Experimental results

| formula | unit cell, experimental |
|---|---|
| Ba4LiGa5Se12 (P-421c, 93 K) | a = 13.59 Å, c = 6.51 Å, 27.3 Å³ per atom |
| Cs2TmCl4 (I4/mmm) | a = 5.44 Å, c = 17.26 Å, 36.5 Å³ per atom |
| Co3Mo3N (Fd-3m, powder) | a = 11.03 Å |
| LaPd2P2 (I4/mmm, powder) | c = 9.89 Å |
| CeTmS3 (Pnma, 193 K) | a = 16.46 Å, b = 3.97 Å, c = 21.09 Å |
| Au0.81Nb0.19 (Fm-3m) | a = 4.08 Å |
| SmFe2Al10 (Cmcm) | b = 10.19 Å |
| C7H7BrN2O (P-1, 295 K) | 11.0 Å³ per atom |
| Pd3Au (Fm-3m, 298 K) | a = 3.94 Å |
| Cu0.8InMn0.2Te2 (I-42d, 295 K) | a = 6.21 Å, c = 12.47 Å |
| CePd2Sn2 (P4/nmm, polycrystal) | a = 4.55 Å |
| Mg1.5Cu1.5V2O8 (P21/c) | a = 6.37 Å, b = 8.16 Å, c = 6.18 Å |
| GdPd2Pb (Fm-3m) | a = 6.81 Å |
| HoNiC2 (Amm2, polycrystal, 295 K) | a = 3.55 Å, b = 4.5 Å, c = 6.03 Å |
| CeIn4Au2 (Pnma, 293 K) | a = 18.51 Å, b = 4.66 Å, c = 7.39 Å, 22.8 Å³ per atom |
| CoH12C4N2Cl4 (P212121, 293 K) | a = 8.29 Å, b = 11.13 Å, c = 11.91 Å, 11.9 Å³ per atom |